It takes about 0.95 eV to lift an electron across the band gap of Cs₂AgTlBr₆. Ag₂ZrF₂(SeO₃)₂ has a band gap of around 3.12 eV.